Cadmium pyrotantalate (Cd2Ta2O7) has a band gap of 3.35 eV. Strontium pyrovanadate has a 2.97 eV band gap. Ba2ZnCu2(SeO)2 is characterized by a band gap of about 2.22 eV. The accepted value for the band gap of Ba3Y4O9 is about 5.59 eV. What is the band gap of LiLaMgWO6? It is 3.7 eV. It takes 7.4 eV to lift an electron across the band gap of water.